| Crystal | Band gap (eV) |
|---|---|
| Ba2As1.25Sb0.75S5 | 1.82 |
| zinc tin diarsenide (ZnSnAs2) | 0.7 |
| As0.72P0.28 | 0.17 |
| CeAu2Si2 | 0 |
| AuSn2 | 0 |
| USnAu | 0 |